| formula | Debye temperature [K], lab-measured |
|---|---|
| IrGe4 (P3121, calorimetric) | 362 |
| LiGa2Ir (Fm-3m, polycrystal, calorimetric) | 277 |
| YZn (Pm-3m, from the elastic constants, on a single crystal) | 307 |
| Hf0.943Zr0.057N0.97O0.01 (Fm-3m, calorimetric) | 484 |
| Ba0.5Sr0.5Pb3 (P63/mmc, calorimetric) | 127 |
| Fe0.98Rh1.02 (Pm-3m, film, 200 nm, calorimetric) | 340 |
| Fe2Ni (Fm-3m, elastic, 298 K) | 372.7 |
| Au2Pb0.951 (Pbcn, calorimetric) | 133 |
| PdPb2 (I4/mcm, calorimetric) | 147 |
| LuCuAs2 (P4/nmm, polycrystal, calorimetric) | 215 |
| Cu12Sb4S13 (I-43m, elastic) | 201 |
| RbBi2 (Fd-3m, calorimetric) | 127 |
| UCo3B2 (P6/mmm, calorimetric) | 345 |
| CuGaTe2 (I-42d, elastic) | 229 |
| Ti2SC (P63/mmc, ceramic, hexagonal 211 MAX phase, elastic, 300 K) | 745 |
| Mo3Al2C (P4132, filled beta-Mn structure, cubic, calorimetric) | 338.5 |